The accepted value for the bandgap of PbI2 is 2.32 eV.

AgIO4 has a bandgap of 1.69 eV.

IrI3 has a 1.49 eV bandgap.

The bandgap of AgBiI4 is 1.72 eV.

What is the bandgap of HgI? It is 2.37 eV.

For SnSe0.67S0.3I0.03, the bandgap is approximately 0.97 eV.